SrAlSiH
Gap: 0.63 eV

RbTaN₂
Gap: 2.5 eV

CuTaN₂
Gap: 1.5 eV

Y₂Ta₂O₅N₂
Gap: 2.2 eV

TaON (P21/c)
Gap: 2.4 eV

TaSe₃
Gap: 0 eV